The accepted value for the gap of manganese disulphide is 2.0 eV.

For Mn2Ga2S5, the gap is around 1.58 eV.

With a gap of 1.75 eV, Cd0.89Mn0.11Te is a semiconductor.

Mn5SiB2 has no gap: it is a metal.

Eg(lanthanum manganese oxide) = 1.1 eV.

Manganese selenide (MnSe)'s gap is around 2.5 eV.

Trimanganese silicide has no gap: it is a metal.

Barium manganese arsenide (BaMn2As2) (Eg = 0.86 eV) is a semiconductor.

The conduction band of Na8Mn2(Ge2Se6)2 lies 1.95 eV above its valence band.

For Sr2Ti0.6Mn0.4O4, Eg = 1.8 eV.